Cs2LiVO4's band gap is about 3.7 eV.

It takes about 3.98 eV to lift an electron across the band gap of Li2HfTeO6.

It takes about 1.06 eV to lift an electron across the band gap of LiAsSe2.

The band gap of Li0.5Ag0.5GaSe2 is approximately 2.2 eV.

Li2O2 possesses a band gap of about 3.0 eV.

The conduction band of Li2SrSiS4 lies 3.94 eV above its valence band.